Band gap
- Na2ZnSn2S6: 2.71 eV
- ZnLu2S4: 3.7 eV
- Li0.95Zn0.05Ge1.95Ga0.05N3: 3.81 eV
- Zn3Ga2Te6: 1.53 eV
- CeZn3P3: 0.37 eV
- Sr2ZnGe2O7: 4.31 eV
- indium gallium zinc oxide: 3.5 eV
- Zn0.83Cd0.17Se: 2.49 eV
- LaZn: 0 eV
- zinc iodide: 4.75 eV